composition, source, piezoelectric coefficient d33 [pC/N]
"KNbO3 (Amm2, along c)", experimental, 29.3
"Ba2TiSi2O8 (P4bm, roughly, by the IEEE standard method, on a single crystal)", experimental, 4
"BaTiO3 (P4mm, along c, at room temperature, on a single crystal)", experimental, 90